The band gap in Cu2EuGeSe4 amounts to 1.74 eV.

The accepted value for the band gap of Cu2CdGeSe4 is 1.2 eV.

CuCr2S4 is a metal (Eg = 0 eV).

SrCuSF possesses a band gap of 3.1 eV.